The band gap in Hg0.316Cd0.684Se amounts to about 1.03 eV. Cs2HgSn3Se8 exhibits a band gap of 1.96 eV. Hg3In2Te6 is known to have a band gap of 0.72 eV. For Hg, the band gap is zero.